The band gap is 2.5 eV in EuCdGeS₄, against 1.09 eV in EuZrS₃.

Eu₂O₃ is a wide-gap material with a band gap of 4.3 eV.

For Ba0.999Eu0.001ClI, E_g = 6.26 eV.